## Pb2ClOF (Cmme)
Experimental results
unit cell: a = 5.727 Å, b = 12.541 Å, c = 5.722 Å, 20.55 Å³ per atom

## SrCu9Si4 (I4/mcm)
Experimental results
unit cell: a = 8.146 Å, c = 11.629 Å, 13.78 Å³ per atom

## Al3Sc0.74Ti0.26 (Pm-3m, L12 (Cu3Au type))
Experimental results
unit cell: a = 4.07 Å

## ZrC3H8SCl6 (P21/c, 100 K)
Experimental results
unit cell: 16.47 Å³ per atom

## C6HO4N2Cl3 (P21/c, 100 K)
Experimental results
unit cell: 14.21 Å³ per atom

## AsS (P21/c, 293 K)
Experimental results
unit cell: 24.96 Å³ per atom

## Ge3H14C6N2O6 (P21212, 295 K)
Experimental results
unit cell: a = 5.332 Å, b = 7.427 Å, c = 15.101 Å, 9.65 Å³ per atom

## BaAlGeH (P3m1, powder, 295 K)
Experimental results
unit cell: c = 5.212 Å